NdSF is characterized by a band gap of about 2.6 eV. Consider CsIO2F2, which has a band gap of 4.5 eV. Eu2CuO4 is characterized by a band gap of around 1.7 eV. Take the band gap of europium monotelluride to be 2.0 eV.